BaCsFe₄As₄ is metallic, so its bandgap is 0 eV.

What is the bandgap of cesium europium trichloride (CsEuCl₃)? It is around 2.91 eV.

CsAgSe₄ is a semiconductor with a bandgap of 1.63 eV.

CsTl0.9Cl3 is a semiconductor with a bandgap of around 2.5 eV.

For Cs₂Cr₃As₃, the bandgap is zero.

Cs₂Sn₂S₆'s bandgap is 2.44 eV.

CsBi₂ has a bandgap of 0 eV. It is a metal.

Cs₂AgF₄ possesses a bandgap of about 2.2 eV.

CsIn0.33W1.67O6 possesses a bandgap of approximately 3.5 eV.

Cs₄PbCl₆ exhibits a bandgap of 4.37 eV.